Ce₂PdIn₈ has no band gap: it is a metal. With a band gap of 0.7 eV, PdS₂ is a semiconductor. The band gap of YPd₂B₂C is 0 eV, as it is metallic. UPd₂Al₃ is a metal, with no band gap. The accepted value for the band gap of PdPS is around 1.4 eV. For PdTl₂, the band gap is zero.